Energy gap
- ZnSc2S2.8Se1.2: 1.83 eV
- ZnS: 3.67 eV